Band gap
- CsHf0.5W1.5O6: 3.5 eV
- KHfCuSe3: 1.3 eV
- NiHf2: 0 eV
- HfO2: 5.8 eV